BaNi2P2O8 (R-3) | experimental | unit cell a = 4.8 Å, c = 23.273 Å, 11.91 Å³ per atom